It takes about 4.2 eV to lift an electron across the band gap of BaZr0.5Sn0.5O3.

Ba₃N is a metal ($E_g$ = 0 eV).

How wide is the band gap in Ba₂ScTaO₆? It's 4.66 eV.

It takes around 3.3 eV to lift an electron across the band gap of BaBi₄Ti₄O₁₅.